By experiment, one obtains for ThPt2 (I4/mmm, 300 K) a resistivity of 8.5 μΩ cm.

By experiment, one obtains for Ba2Y(CuO2)4 (Cmmm, along a, 295 K) a resistivity of 90 μΩ cm.

By experiment, one obtains for TlNi2S2 (I4/mmm, ThCr2Si2-type tetragonal, in the basal plane, 300 K) a resistivity of 68 μΩ cm.

By experiment, one obtains for Po (R-3m, film, 273 K) a resistivity of 44 μΩ cm.

By experiment, one obtains for TbCo9Si4 (I4/mcm, polycrystal, 295 K) a resistivity of 111 μΩ cm.

Measurements on Ti3Se4 (C2/m, polycrystal, 300 K) yield a resistivity of 400 μΩ cm.

Measurements on WSi2 (I4/mmm, alpha, tetragonal MoSi2-type, along c, 300 K) yield a resistivity of 11 μΩ cm.

By experiment, one obtains for CeBiPt (F-43m, 300 K) a resistivity of 1200 μΩ cm.

By experiment, one obtains for CoSi2 (Fm-3m, film, 290 K) a resistivity of 15 μΩ cm.

Measurements on Gd (P63/mmc, along c, 295 K) yield a resistivity of 122 μΩ cm.

By experiment, one obtains for Hf2Ge (I4/mcm, polycrystal, 293 K) a resistivity of 40 μΩ cm.

Measurements on Mo0.72Ta0.28 (Im-3m, 273 K) yield a resistivity of 17 μΩ cm.

By experiment, one obtains for RhO2 (P42/mnm, film, 295 K) a resistivity of 80 μΩ cm.

By experiment, one obtains for PrB2Rh2C (I4/mmm, polycrystal, 300 K) a resistivity of 68 μΩ cm.

By experiment, one obtains for HfN (Fm-3m, 295 K) a resistivity of 33 μΩ cm.

Measurements on Mn2GaC (P63/mmc, film, 100 nm, in the basal plane, 295 K) yield a resistivity of 200 μΩ cm.

Measurements on Tm (P63/mmc, along c, 295 K) yield a resistivity of 47 μΩ cm.

Measurements on Na5Ba3N (Pnma, 293 K) yield a resistivity of 50 μΩ cm.

By experiment, one obtains for TaS2 (P63/mmc, in the basal plane, 300 K) a resistivity of 150 μΩ cm.

By experiment, one obtains for Nd (P63/mmc, polycrystal, 295 K) a resistivity of 64 μΩ cm.

By experiment, one obtains for NbP (I41md, 300 K) a resistivity of 73 μΩ cm.

By experiment, one obtains for LaFeAsO (P4/nmm, polycrystal, 295 K) a resistivity of 4000 μΩ cm.

By experiment, one obtains for Yb (Fm-3m, polycrystal, 295 K) a resistivity of 25 μΩ cm.

Measurements on RuO2 (P42/mnm, 295 K) yield a resistivity of 28 μΩ cm.

Measurements on CaSi2 (R-3m, 3-layer polytype, polycrystal, 273 K) yield a resistivity of 33 μΩ cm.

Measurements on FeNi2Se4 (C2/m, polycrystal, 300 K) yield a resistivity of 200 μΩ cm.

By experiment, one obtains for Eu(FeAs)2 (I4/mmm, along c, 300 K) a resistivity of 3000 μΩ cm.

Measurements on Yb(Ni2P)2 (P42/mnm, in the basal plane, 300 K) yield a resistivity of 70 μΩ cm.

By experiment, one obtains for Sb (R-3m, 293 K) a resistivity of 42 μΩ cm.

Measurements on Sn7Ru3 (Im-3m, 300 K) yield a resistivity of 72 μΩ cm.

By experiment, one obtains for TiN (Fm-3m, film, 295 K) a resistivity of 20 μΩ cm.

Measurements on FePt (P4/mmm, film, 34 nm, in the basal plane, 270 K) yield a resistivity of 33 μΩ cm.